With a band gap of about 0.2 eV, Bi2Te1.6S1.4 is a narrow-gap material.

Cd(InTe2)2 is characterized by a band gap of about 1.15 eV.